Consider CsAu(IO3)4, which has a forbidden gap of around 2.6 eV. In2Au is a metallic conductor, and has no forbidden gap. AuSb2 is a metallic conductor, and has no forbidden gap. The forbidden gap of CsAu is 2.5 eV. AuIn is a metal, with no forbidden gap. The forbidden gap of CaLiAu is 0 eV, as it is metallic. With a forbidden gap of 0.07 eV, Ce3Sb4Au3 is a narrow-gap material. AuPb3 is a metal, with no forbidden gap. UAuCu4 is metallic, so its forbidden gap is 0 eV. ScAlAu2 is a metal, with no forbidden gap.